formula & method & value [meV per % Ge] \\
\hline
PbSe (Fm-3m, film, 295 K): Slope of the room-temperature band gap of Pb1-xGexSe with Ge content, up to 11% Ge, per 1% of Pb replaced by Ge (positive: the gap widens) & experiment & 4 \\